LaSO is known to have a band gap of 2.56 eV. The band gap of CsGaS3 is around 2.78 eV. With a band gap of 2.4 eV, CuGa3S5 is a semiconductor. What is the band gap of VTa3S6? It has none, as it is a metal. BaSF ($E_g$ = 2.7 eV) is a semiconductor. $E_g$(AgBi(PS3)2) = 1.7 eV. BiCuOS0.5Se0.5 is a semiconductor with a band gap of around 0.89 eV. The valence and conduction bands of Tm2S3 are separated by about 2.43 eV. What is the band gap of Rb6(PS5)(P2S10)? It is 2.3 eV. Cu3DyS3's band gap is 1.6 eV.